Band gap
- Tl2GeS3: 2.3 eV
- NaInS2: 2.3 eV
- Ce3I(SiS4)2: 2.92 eV
- LiLa3GeS7: 3.02 eV
- PbS3Ta: 0 eV
- Cu3Cd2In3S8: 1.43 eV
- Bi2Te1.5S1.5: 0.2 eV
- In6S7: 0.64 eV
- V0.3333TiS2: 0 eV
- Na2SrGeS4: 3.8 eV